Measured properties

B4Rh5 (P63/mmc) | lab-measured | unit cell a = 3.306 Å, c = 20.394 Å, 10.72 Å³ per atom
LaMn7O12 (C2/m, powder) | lab-measured | unit cell b = 7.349 Å
Rb2PtC2 (P-3m1) | lab-measured | unit cell a = 5.369 Å, c = 5.224 Å, 26.08 Å³ per atom
C4H9N4Sb (P-1, 213 K) | lab-measured | unit cell 10.90 Å³ per atom
Tb4Ni11In20 (C2/m) | lab-measured | unit cell a = 22.499 Å, b = 4.322 Å, c = 16.579 Å
K2BiAu (Cmcm) | lab-measured | unit cell c = 6.597 Å
EuGd2S4 (I-43d) | lab-measured | unit cell a = 8.512 Å
Y4CdPd (F-43m, powder) | lab-measured | unit cell a = 13.736 Å
Na6Nb8P5O35 (R32) | lab-measured | unit cell a = 8.918 Å, c = 30.055 Å, 12.78 Å³ per atom
SnS2 (P-3m1, powder) | lab-measured | unit cell c = 5.899 Å
C6H10ONCl (C2/c, 293 K) | lab-measured | unit cell 9.79 Å³ per atom
EuMgPd (Pnma) | lab-measured | unit cell a = 7.538 Å, b = 4.403 Å, c = 8.663 Å, 23.96 Å³ per atom
CoB12H36C4N2O32 (P-1, 298 K) | lab-measured | unit cell 9.15 Å³ per atom
TcBi3O8 (P213, 295 K) | lab-measured | unit cell a = 11.587 Å, 16.20 Å³ per atom
Yb2S3 (R-3c) | lab-measured | unit cell a = 6.772 Å, c = 18.28 Å, 24.20 Å³ per atom
V2PC (P63/mmc, powder) | lab-measured | unit cell a = 3.078 Å, c = 10.924 Å